Mo0.91W0.09Te2
Band gap: 0.98 eV

As3W2
Band gap: 0 eV